Li2CoSn3S8
Bandgap: 1.36 eV

Cu2BaSnSe3S
Bandgap: 1.55 eV

Pb3Sb8S15
Bandgap: 1.6 eV

Zn3GaInS6
Bandgap: 3.26 eV